Ce3Br(SiS4)2 is known to have a forbidden gap of approximately 2.82 eV. The accepted value for the forbidden gap of triniobium octabromide (Nb3Br8) is approximately 0.37 eV.